Si2Al4O4N4 has a 5.0 eV bandgap.

The accepted value for the bandgap of Cu1.96Zn0.99Ge0.28Si0.74Se4 is approximately 1.86 eV.